Some typical values of the band gap are 0.95 eV for Ba2FeSbS5 and 2.35 eV for BiFeWO6.